Consider Ba0.6Sr0.4TiO3, which has a gap of 3.1 eV. The gap of TiH₂ is 0 eV, as it is metallic. Consider TiIrSb, which has a gap of 2.4 eV. TiOCl is characterized by a gap of 1.8 eV.